Measured properties

By experiment, one obtains for TiB2 (P6/mmm, by resonant ultrasound spectroscopy, on a single crystal) an elastic constant C12 of 49 GPa.